Consider Ga0.85In0.15Se, which has a band gap of around 1.89 eV. In0.14Ga0.86Sb is a semiconductor with a band gap of around 0.55 eV. Cadmium indium sulfide (CdIn2S4)'s band gap is about 2.28 eV. The valence and conduction bands of mercury indium sulfide (HgIn2S4) are separated by approximately 2.0 eV. Going from AgIn5S8 to NaIn0.9Fe0.1O2, the band gap rises from 1.8 eV to 2.8 eV.